Sb₄Cl₂O₅
Energy gap: 3.4 eV

CaCuO₂
Energy gap: 1.5 eV

Ce₂TeO₂
Energy gap: 2.1 eV

Bi₂MoO₆
Energy gap: 2.7 eV

In(PO₃)₃
Energy gap: 5.6 eV

As₂O₃
Energy gap: 4.0 eV